Some typical values of the forbidden gap are 1.0 eV for RhP₂, 1.71 eV for SiP, 0.76 eV for Ag₆Ge₁₀P₁₂, 1.46 eV for Co(SiP)₃, 0 eV for CeORuP, 0 eV for Pd₅P₂, 2.42 eV for AgAlP₂Se₆, 1.18 eV for FeSi₄P₄, 0 eV for EuNi₂P₄ and 0.13 eV for CeFe₄P₁₂.